Reported measurements

composition, source, unit cell
"Ba3CoNb2O9 (Pm-3m, 295 K)", lab-measured, a = 4.086 Å
In0.66Pd0.906Au0.434 (Pm-3m), lab-measured, a = 3.219 Å
"YbCuBi (P63mc, 295 K)", lab-measured, "a = 4.582 Å, c = 7.86 Å"
Ni0.92Zn0.08 (Fm-3m), lab-measured, a = 3.546 Å
La5Ge3Cr (P63/mcm), lab-measured, "a = 9.004 Å, c = 7.105 Å"
"Dy3Pt4Ge6 (Pnma, polycrystal)", lab-measured, "a = 25.927 Å, b = 4.313 Å, c = 8.7 Å"
NbCuGa (P63/mmc), lab-measured, "a = 5.013 Å, c = 8.072 Å"
Ca3Si2O7 (Ima2), lab-measured, "a = 21.996 Å, b = 5.087 Å, c = 11.453 Å, 13.35 Å³ per atom"
NpAl4 (Imma), lab-measured, a = 4.42 Å
Sc3.15Zr0.85Al12 (Pm-3m), lab-measured, a = 4.095 Å
Gd2Al3.05Ge3 (R-3c), lab-measured, "a = 7.275 Å, c = 88.583 Å"
SrFe0.75Nb0.25O3 (Pm-3m), lab-measured, a = 3.927 Å
BaCr2PO11 (P-1), lab-measured, 16.65 Å³ per atom
Pb0.591Cd0.277Sr0.132F2 (Fm-3m), lab-measured, a = 5.768 Å
CaCO3 (P65), lab-measured, "a = 7.112 Å, c = 25.409 Å, 12.37 Å³ per atom"
"Na4SiSe4 (Pnma, 294 K)", lab-measured, "a = 14.182 Å, b = 9.208 Å, c = 7.122 Å, 25.83 Å³ per atom"
"C18H11Cl (P21/c, 293 K)", lab-measured, 10.39 Å³ per atom
"Ba4Fe3S6F4 (Pnma, 293 K)", lab-measured, "a = 12.528 Å, b = 18.852 Å, c = 6.09 Å, 21.15 Å³ per atom"
"CuH12C4Br4N2 (C2/c, 295 K)", lab-measured, 15.09 Å³ per atom
"HgC6O3N4H12Br2 (P-1, 294 K)", lab-measured, 11.33 Å³ per atom
"Cs2PdC2 (P-3m1, powder)", lab-measured, a = 5.633 Å
"C26H28N4O2 (P21/c, 243 K)", lab-measured, b = 17.08 Å
"V5Ge3 (I4/mcm, polycrystal)", lab-measured, "a = 9.566 Å, c = 4.841 Å"
"YbCd4B3O10 (Cm, 293 K)", lab-measured, 11.80 Å³ per atom
"Ba5V5O14 (P-3m1, powder)", lab-measured, "a = 5.78 Å, c = 11.897 Å"
"C11H8NO (P-1, 123 K)", lab-measured, 9.08 Å³ per atom
"C2H3O2N (P-1, 150 K)", lab-measured, 9.08 Å³ per atom
PrGa (Cmcm), lab-measured, "a = 4.46 Å, b = 11.338 Å, c = 4.199 Å"
"C10H28I4N2Pb (P21/c, 293 K)", lab-measured, 12.60 Å³ per atom
Li2UMo2O10 (P-1), lab-measured, 15.17 Å³ per atom
K2ReCl6 (Fm-3m), lab-measured, "a = 9.861 Å, 26.64 Å³ per atom"
"Ce0.6La0.4Ni9Si4 (I4/mcm, tetragonal ordered variant of NaZn13 type)", lab-measured, "a = 7.842 Å, c = 11.446 Å"